| Compound | Band gap (eV) |
|---|---|
| BaZr0.9999Bi0.0001O3 | 4.9 |
| Bi3O4Cl | 2.8 |
| Pb7Bi4Se13 | 0.29 |
| Sr3BiN | 0.89 |